Table 3. Bandgap of some solids
Material	Eg (eV)
LaZn11	0
ZnBi12O20	2.69